Laboratory data

Q: What unit cell has been measured for Ga0.9Fe1.1O3 (Pna21, powder, orthorhombic Pc21n, Pc21n setting, 300 K)?
A: a = 8.744 Å, b = 9.395 Å, c = 5.079 Å.

Q: What unit cell has been measured for HoSI (Pmmn)?
A: a = 4.151 Å.

Task: give the experimental result for C25H22O6 (P-1, 293 K).
Answer: unit cell 9.79 Å³ per atom

Task: give the experimental result for CrCuO2 (P63/mmc).
Answer: unit cell a = 2.974 Å, c = 11.4 Å, 10.92 Å³ per atom

Task: give the experimental result for Be2BH3O5 (P3c1).
Answer: unit cell a = 4.431 Å, c = 10.663 Å

Q: What unit cell has been measured for H14C10N4O3 (P-1, 298 K)?
A: 9.83 Å³ per atom.

Task: give the experimental result for Ni1Ge0.976Al0.024 (Pnma).
Answer: unit cell a = 5.389 Å, b = 3.438 Å, c = 5.815 Å

Q: What unit cell has been measured for NaAuC2O3N6H6S4 (P-1, 90 K)?
A: 13.53 Å³ per atom.

Task: give the experimental result for Ce3InN0.92 (Pm-3m).
Answer: unit cell a = 5.049 Å

Q: What unit cell has been measured for TlAgTe2 (I-4m2)?
A: a = 3.92 Å, c = 15.22 Å, 29.23 Å³ per atom.

Task: give the experimental result for CsTaGeS5 (P-1).
Answer: unit cell a = 7.012 Å, b = 7.202 Å, c = 9.267 Å

Task: give the experimental result for Rb2LiAsO4 (Cmc21).
Answer: unit cell a = 5.821 Å, b = 11.711 Å, c = 7.924 Å, 16.88 Å³ per atom

Q: What unit cell has been measured for NpCuSe2 (P21/c, 100 K)?
A: 21.90 Å³ per atom.

Q: What unit cell has been measured for Cd4As2Br3 (Pa-3, 150 K)?
A: a = 12.625 Å, 27.95 Å³ per atom.

Q: What unit cell has been measured for V0.85Ni0.15 (Im-3m)?
A: a = 2.99 Å.

Task: give the experimental result for NbS (P-6m2).
Answer: unit cell a = 3.35 Å, c = 3.2 Å, 15.55 Å³ per atom